CdS (wurtzite) has a wider band gap (2.42 eV) than Ga2Sn2S5 (2.14 eV). The valence and conduction bands of CuIn5S8 are separated by approximately 1.3 eV. Lanthanum monosulphide is a metal, with no band gap. La0.92Bi1.08S3 is a semiconductor. Its band gap is approximately 0.98 eV. For Cu2MnGeS4, the band gap is 2.21 eV.